Values from experiment

EuIn2P2 (P63/mmc, along c, by magnetic susceptibility, on a single crystal) was studied experimentally, and its Curie-Weiss temperature equals 24 K.
GdBi (Fm-3m, by magnetic susceptibility, on a single crystal) was studied experimentally, and its Curie-Weiss temperature equals -48.6 K.
As measured, AgCrS2 (R3m) is found to have a Curie-Weiss temperature of -55 K.
MnPSe3 (R-3, in the basal plane, from susceptibility above 150 K, on a single crystal) was studied experimentally, and its Curie-Weiss temperature equals -203.1 K.